It takes 3.1 eV to lift an electron across the bandgap of ZnTiO3.

K2Mg0.5Zn2.5Se4 is characterized by a bandgap of approximately 3.06 eV.